AuTeI is a semiconductor with a band gap of about 0.9 eV. The accepted value for the band gap of Rb2TeBr6 is approximately 2.19 eV. How wide is the band gap in PbIn6Te10? It's 1.08 eV. What is the band gap of Pt3Te4? It has none, as it is a metal.